Experiments find that Mn0.976Fe0.011Ca0.003Mg0.001CO3 (R-3c, 300 K) has a shear modulus of 51 GPa.
Experiment gives Np (Pnma, polycrystal, 298 K) a shear modulus of 83 GPa.
Experiment gives BP (F-43m, polycrystal) a shear modulus of 157 GPa.
Experiments find that LaNi5 (P6/mmm, polycrystal, 0 K) has a shear modulus of 62 GPa.
Experiments find that MoNbV (Im-3m) has a shear modulus of 61 GPa.
Experiment gives Ti2AlC (P63/mmc, polycrystal) a shear modulus of 118 GPa.
Experiments find that Pd (Fm-3m) has a shear modulus of 44 GPa.
Experiment gives NaAl(SiO3)2 (C2/c) a shear modulus of 85 GPa.
Experiment gives NaF (Fm-3m, 298 K) a shear modulus of 31 GPa.
Experiments find that TaC0.98 (Fm-3m, 300 K) has a shear modulus of 234 GPa.
Experiment gives Co2SiO4 (Pnma) a shear modulus of 62 GPa.
Experiment gives SrRuO3 (Pnma) a shear modulus of 60 GPa.
Experiments find that MgSiO3 (Pbca, 295 K) has a shear modulus of 76 GPa.
Experiments find that NbV (Im-3m) has a shear modulus of 40 GPa.
Experiments find that Ba2YCu3O7 (Pmmm, corrected for porosity, extrapolated to 0 K, by ultrasonic pulse-echo measurement, on a polycrystal) has a shear modulus of 63 GPa.
Experiment gives Co3O4 (Fd-3m, polycrystal, 295 K) a shear modulus of 84 GPa.
Experiment gives Mg2SiO4 (Imma) a shear modulus of 114 GPa.
Experiment gives KNaNb2O6 (Amm2) a shear modulus of 55 GPa.